| Material | Bandgap (eV) |
|---|---|
| Cs2HgGe3S8 | 3.27 |
| Cs3Sb2Br9 | 2.36 |
| Cs2NaLu0.995Ce0.005Br6 | 6.46 |
| CsCdTmTe3 | 2.01 |
| CsNdTa2O7 | 4.4 |
| Cs4PbCl6 | 4.37 |
| CsInSn2Se6 | 1.78 |
| SrCsFe4As4 | 0 |
| CsAu(IO3)4 | 2.6 |
| Cs3Sb2I9 | 2.04 |